Table 8. Band gap of some solids
Material	Eg (eV)
InSbSe3	1.1
Al0.25Ga0.25In0.5P	2.25
HgIn2Te4	0.86
InPb	0
Ba3Sc0.5In1.5O5Cu2S2	2.09
InGaS3	2.73
Ba3In2Ag2Se2O5	1.44
zinc indium selenide (ZnIn2Se4)	1.82
Ga0.6In0.4Sb	0.4
Mg2In	0